Reported measurements

composition & method & Vickers hardness [GPa] \\
\hline
Ta2AlC (P63/mmc, polycrystal) & experiment & 5.6 \\
VB2 (P6/mmm) & experiment & 27.2 \\
ScB2 (P6/mmm, load 1.96 N) & experiment & 17.5 \\
OsB (P-6m2) & experiment & 10.6 \\
Ti (P63/mmc, polycrystal, load 4.9 N) & experiment & 1.51 \\
GdTaO4 (C2/c) & experiment & 5.98 \\
MnB (Pnma) & experiment & 20.1 \\
Pt5Se4 (P21/c, load 0.147 N) & experiment & 4.52 \\
MoB (I41/amd, load 0.49 N) & experiment & 23 \\
PbF2 (Fm-3m, (111) face) & experiment & 1.33 \\
SiC (F-43m, load 2 N) & experiment & 23 \\
SnS (Pnma, load 0.147 N) & experiment & 0.978 \\